Values from experiment

GaP (F-43m): Interaction parameter Ω of GaP-GaAs solid solutions, with mixing enthalpy = Ω x(1-x) and positive meaning endothermic; one of four model-dependent literature fits to measured phase boundaries | lab-measured | value 1 kcal/mol
GaAs (F-43m): Interaction parameter Omega = (mixing enthalpy)/[x(1-x)] for In replacing Ga in solid InxGa1-xAs, relative to GaAs and InAs, per mole of formula units (positive = mixing costs energy); deduced from a model-dependent fit to measured liquidus and solidus lines, the second of four quoted fits | lab-measured | value 3 kcal/mol
Al2O3 (R-3c, powder, delta to alpha (corundum)): Al2O3(delta) -> Al2O3(alpha) | lab-measured | value -2.7 kcal/mol
KCl (Fm-3m): Reduced enthalpy of mixing, H_mix/(x_NaCl*x_KCl), of rock-salt K0.5Na0.5Cl (50% of K replaced by Na) relative to pure KCl and NaCl, per mole of formula units (four times the mixing enthalpy itself); positive means mixing is endothermic | lab-measured | value 4.2 kcal/mol
GaAs (F-43m): Interaction parameter Omega = (mixing enthalpy)/[x(1-x)] for In replacing Ga in solid InxGa1-xAs, relative to GaAs and InAs, per mole of formula units (positive = mixing costs energy); deduced from a model-dependent fit to measured liquidus and solidus lines, the third of four quoted fits | lab-measured | value 2.51 kcal/mol